The band-gap energy is 2.16 eV for CsInTe2, 0 eV for CsBiC4, 2.3 eV for CsSn0.28Ge0.72Br3 and 2.16 eV for Cs2PtCl6.